The conduction band of SrFBiS2 lies about 1.07 eV above its valence band. Bi2Te1.5S1.5 is known to have a band gap of about 0.2 eV. BiZn2VO6 is a semiconductor. Its band gap is 2.4 eV. Bi2Ir is a metal, with no band gap.